Laboratory data

| formula | transverse speed of sound [km/s], measured |
|---|---|
| Si3N3.71O0.22 (Fd-3m) | 7.8 |
| TiCoSb (F-43m) | 3.2 |
| BaBi1.98Sm0.02Nb2O9 (I4/mmm) | 2.6 |
| Eu2ZnSb2 (P63/mmc, polycrystal) | 2 |
| SiO2 (C2/c) | 4.6 |
| SiC1.017B0.015 (P63mc, 6-layer polytype, 98% dense, 293 K) | 7.5 |
| CdSe (P63mc, polycrystal, 295 K) | 1.6 |
| C (Fd-3m, 295 K) | 12 |
| Ti3AlCN (P63/mmc, 99% dense) | 5.5 |
| Pt (Fm-3m, 298 K) | 1.7 |
| Ti (P63/mmc, at room temperature) | 3.1 |
| VPd3 (I4/mmm, by ultrasonic measurement, on a polycrystal) | 2.7 |